Values from experiment

compound & method & unit cell \\
\hline
KLiMnS2 (I4/mmm, 3.5 K) & experiment & a = 4.031 Å, c = 13.145 Å \\
NbNi3 (I4/mmm) & experiment & a = 3.62 Å, c = 7.41 Å, 12.14 Å³ per atom \\